HoCuAs2 (P4/nmm, powder) | lab-measured | unit cell a = 3.87 Å